The band gap is 2.8 eV for silver niobate (AgNbO3), 4.2 eV for magnesium niobate (MgNb2O6), 3.3 eV for BBN, 4.18 eV for strontium metaniobate (SrNb2O6), 4.3 eV for calcium pyroniobate, 3.2 eV for ScNb(PbO3)2, 0 eV for Nb2SC, 4.18 eV for LiNb0.25Ta0.75O3, 0 eV for Zr0.75Nb0.25B2 and 2.14 eV for NbCu3Se4.